Reported measurements

[measured] CdSe (P63mc, film, 7.8e+17 carriers per cm³, Hall, 295 K): Room-temperature Hall mobility of CdSe in the zinc blende (cubic) form instead of wurtzite, in an epilayer on GaAs(100) with 7.83e17 carriers per cm3 (the value itself, not a difference from wurtzite): value = 1.95 1e2 cm2/(V s)